| Crystal | Band gap (eV) |
|---|---|
| LaCl₃ | 7.0 |
| La₂Mo₃O₁₂ | 3.6 |